Reported measurements

Measurements on Li2CdSnSe4 (Pna21, powder, diffuse reflectance) yield a band gap of 2.2 eV.
By experiment, one obtains for GeS0.85Se0.15 (Pnma, diffuse reflectance) a band gap of 1.56 eV.
Measurements on SnSe (Pnma, orthorhombic Pnma layered, near-infrared absorption spectroscopy, 295 K) yield a band gap of 0.83 eV.
By experiment, one obtains for CdS (P63mc, nanostructure, wurtzite, photoluminescence, 300 K) a band gap of 2.43 eV.
Measurements on Th3As4 (I-43d, experimental value quoted from the Gmelin handbook) yield a band gap of 0.43 eV.
By experiment, one obtains for FeGa2.466Al0.534 (P42/mnm, Arrhenius fit of intrinsic resistance) a band gap of 0.35 eV.
By experiment, one obtains for WS2 (P63/mmc, monolayer, scanning tunnelling spectroscopy) a band gap of 2.5 eV.
By experiment, one obtains for AgSb0.3Bi2.7S5 (C2/m, diffuse reflectance absorption edge (Kubelka-Munk), 295 K) a band gap of 0.6 eV.
By experiment, one obtains for Sb2S2.01Se0.99 (Pnma, orthorhombic stibnite-type alloy, UV-vis-NIR transmission) a band gap of 1.42 eV.
Measurements on GeBi2Te4 (R-3m, photon-energy-dependent ARPES, 10 K) yield a band gap of 0.18 eV.
Measurements on Ni0.9Li0.1O (Fm-3m, doped, rock salt, optical transmittance) yield a band gap of 2.75 eV.
Measurements on LaAlO3 (R-3c, optical measurement) yield a band gap of 5.6 eV.
Measurements on BaCu2SnS4 (P3121, film, Elliott fit to the absorption edge derived from quantum efficiency, 295 K) yield a band gap of 2.1 eV.
Measurements on LiNb3(Bi2O7)2 (C2/c, UV-visible spectra) yield a band gap of 3.0 eV.
Measurements on Si (Fd-3m, diamond cubic, absorptance spectroscopy with Tauc analysis, 300 K) yield a band gap of 1.12 eV.
Measurements on SrSnO3 (Pnma, powder, UV-Vis-NIR reflectance, 295 K) yield a band gap of 3.9 eV.